Another example is Pr0.5Sr0.5MnO3, with a band gap of 0.3 eV. Consider gadolinium manganite (GdMnO₃), which has a band gap of 1.2 eV. Consider Cu2.05Mn0.98Sn0.99Se4, which has a band gap of 1.21 eV. The accepted value for the band gap of zinc manganite is 1.7 eV. The accepted value for the band gap of Li₃CaMnN₃ is 1.19 eV. $E_g$(Mn₄Ta₂O₉) = 3.5 eV.